Laboratory data

## SnO2 (P42/mnm)
Measured results
unit cell: a = 4.74 Å, c = 3.19 Å, 11.9 Å³ per atom

## Na6Sn2S7 (C2/c)
Measured results
unit cell: 24.7 Å³ per atom

## ZnNi3 (Fm-3m)
Measured results
unit cell: a = 3.58 Å

## SrNi2As2 (I4/mmm, ThCr2Si2-type tetragonal, 300 K)
Measured results
unit cell: a = 4.15 Å, c = 10.29 Å

## K2V3O8 (P4bm, fresnoite structure, tetragonal, 300 K)
Measured results
unit cell: a = 8.87 Å, c = 5.2 Å

## Al3P3H7C4N2O12F (P-1, 293 K)
Measured results
unit cell: 11.9 Å³ per atom

## BaNaFe2F9 (P21/c)
Measured results
unit cell: 13.6 Å³ per atom

## BaZnPF (P4/nmm, powder)
Measured results
unit cell: c = 9.46 Å

## EuNi5P3 (Cmcm)
Measured results
unit cell: a = 3.6 Å, b = 11.74 Å, c = 11.52 Å

## Ni0.81Nb0.19 (P63/mmc)
Measured results
unit cell: a = 2.58 Å, c = 4.22 Å

## USi2Ir2 (P4/nmm)
Measured results
unit cell: a = 4.08 Å, c = 9.78 Å, 16.3 Å³ per atom

## La2Ga12Pd (P4/nbm)
Measured results
unit cell: a = 6.11 Å, c = 15.55 Å, 19.3 Å³ per atom

## H7C6NO3 (P21/m, 200 K)
Measured results
unit cell: 9.5 Å³ per atom

## TlHgAsS3 (Cmce)
Measured results
unit cell: a = 8.12 Å, b = 9.13 Å, c = 16.19 Å, 25.0 Å³ per atom

## AgAlSe2 (I-42d)
Measured results
unit cell: a = 5.97 Å

## ScPtSn (P-62c)
Measured results
unit cell: a = 7.38 Å, c = 7.29 Å